Measured properties

In the laboratory, W2B (I4/mcm, powder) shows a unit cell of a = 5.568 Å, c = 4.744 Å. According to lab measurements, Na2ZnSe2 (Ibam, powder, 300 K) has a unit cell of c = 6.159 Å. According to lab measurements, C26H16 (P-1, 123 K) has a unit cell of a = 6.292 Å, b = 7.673 Å, c = 16.424 Å. According to lab measurements, Ti0.25Zr0.25Hf0.25Sn0.25O2 (Pbcn, alpha-PbO2 type, orthorhombic, cation disordered, Pbcn setting) has a unit cell of a = 4.816 Å, b = 5.621 Å, c = 5.12 Å. In the laboratory, Co3C9SeO9 (P-1) shows a unit cell of 16.99 Å³ per atom. In the laboratory, FeH18C5N2Cl4O2 (P21, 291 K) shows a unit cell of 10.21 Å³ per atom. According to lab measurements, TmZnPO (R-3m) has a unit cell of a = 3.859 Å. In the laboratory, SiNi3 (Pm-3m) shows a unit cell of a = 3.506 Å. According to lab measurements, EuLiGe2 (Pnma, 200 K) has a unit cell of b = 3.973 Å. In the laboratory, HfB2 (P6/mmm) shows a unit cell of a = 3.14 Å, c = 3.48 Å, 9.90 Å³ per atom. According to lab measurements, NdGa2 (P6/mmm) has a unit cell of a = 4.275 Å, c = 4.275 Å, 22.55 Å³ per atom. In the laboratory, Rb4O6 (P-4, powder, low-temperature tetragonal, orbitally ordered, 2.9 K) shows a unit cell of a = 8.649 Å, c = 10.347 Å. In the laboratory, As2Os (Pnnm) shows a unit cell of a = 5.412 Å, b = 6.19 Å, c = 3.013 Å. In the laboratory, Sb2Rh (P21/c) shows a unit cell of 21.58 Å³ per atom. According to lab measurements, HgWO4 (C2/c, 295 K) has a unit cell of 13.47 Å³ per atom. In the laboratory, PrFe4P12 (Im-3) shows a unit cell of a = 7.815 Å. In the laboratory, BaBe2Si2O7 (Pm) shows a unit cell of 11.05 Å³ per atom. In the laboratory, GaH11C4S2N2 (P21/c, 298 K) shows a unit cell of 9.99 Å³ per atom. According to lab measurements, Tb2Ni2Ga (Immm, polycrystal) has a unit cell of c = 8.309 Å. According to lab measurements, Ho2NiAl4Ge2 (I4/mmm, polycrystal) has a unit cell of c = 19.261 Å. According to lab measurements, Rb6MnSe4 (P63mc) has a unit cell of a = 10.557 Å, c = 8.211 Å. In the laboratory, CoSbS (Pbca) shows a unit cell of a = 5.842 Å, b = 5.951 Å, c = 11.666 Å, 16.90 Å³ per atom. In the laboratory, SrHI (P4/nmm, powder) shows a unit cell of a = 4.323 Å. In the laboratory, Fe2SiS4 (Pnma) shows a unit cell of a = 12.407 Å, b = 7.198 Å, c = 5.812 Å, 18.54 Å³ per atom. In the laboratory, YFeCo5Ge6 (P6/mmm, 295 K) shows a unit cell of a = 5.106 Å. In the laboratory, InBi (P4/nmm, layered tetragonal) shows a unit cell of c = 4.776 Å. According to lab measurements, NaCr2O4 (Pnma, powder, 5 K) has a unit cell of a = 9.03 Å, b = 2.917 Å, c = 10.343 Å. According to lab measurements, Na2VP2O8 (P21/c) has a unit cell of 12.26 Å³ per atom. In the laboratory, SiHg4Se6 (Cc) shows a unit cell of 25.87 Å³ per atom. In the laboratory, Fe2.69Al0.19O4 (Fd-3m) shows a unit cell of a = 8.379 Å. In the laboratory, LiTi2O4 (Fd-3m, powder, normal spinel) shows a unit cell of a = 8.403 Å. In the laboratory, C2NS2Cl3 (P212121, 173 K) shows a unit cell of a = 5.947 Å, b = 10.228 Å, c = 10.985 Å, 20.88 Å³ per atom.